Band gap
- Ba3Sc2Ag2Se2O5: 2.58 eV
- BiOBr0.875I0.125: 2.0 eV